{"formula": "SnO2 (P42/mnm, 7 K): Hydrostatic pressure coefficient dEg/dp of the fundamental (direct, dipole-forbidden) band gap of rutile SnO2 at 7 K; positive means the gap widens under compression", "source": "lab-measured", "value [meV/GPa]": 62}